Table 7. Band-gap energy of some solids
Material	$E_g$ (eV)
CeCoSi	0
CsYSiS₄	3.8
Ag₂In₂SiSe₆	1.68
LaN₅Si₃	4.5
Ce₅Si₃	0
ZnCe₆Si₂S₁₄	1.8